YTaN2O's band gap is around 2.1 eV.

Consider HoVO4, which has a band gap of approximately 3.79 eV.

Na2Ca2(CO3)3 has a wider band gap (6.05 eV) than Tb2O3 (3.8 eV).

Take the band gap of BaZr0.84Fe0.16O3 to be around 3.0 eV.

CsTe2O6 has a band gap of 1.36 eV.

Li2Co(WO4)2 possesses a band gap of 2.96 eV.

Ca3Ti2O7 exhibits a band gap of 3.94 eV.

What is the band gap of MnO2 (β)? It is around 0.26 eV.

Another example is CuBi2O4, with a band gap of around 1.75 eV.